In1.6Ga0.4HgSe4 has a band gap of 1.69 eV. SrGeOSe2 (Eg = 3.16 eV) is a wide-gap material. Silver aluminum diselenide (AgAlSe2) is a semiconductor. Its band gap is around 2.55 eV. Pb3Se2Br2 has a band gap of 1.48 eV. Pd17Se15 has no band gap: it is a metal. Another example is CsCdCeSe3, with a band gap of approximately 2.4 eV.